What is the band gap of palladium monohydride (PdH)? It has none, as it is a metal. YPd₂Si₂ has no band gap: it is a metal. What is the band gap of Ca₃Pd₄Bi₈? It has none, as it is a metal. PdSn₂ is a metal ($E_g$ = 0 eV). The band gap of CaPd₂Bi₂ is 0 eV, as it is metallic. The band gap of Pd₃Sn₂ is 0 eV, as it is metallic.